Reported measurements

- C8H13OS (P-1, 293 K): unit cell (measured) 9.39 Å³ per atom